Band gap
- SrP2: 1.3 eV
- CoP2: 0.34 eV
- Cu6PS5Cl: 2.22 eV
- BPS4: 3.3 eV
- WP: 0 eV
- NaTePO5: 3.83 eV
- ZnSiP2: 2.1 eV
- AsP: 0.23 eV
- Cs4GeP4S12: 3.1 eV
- YRu4P12: 0 eV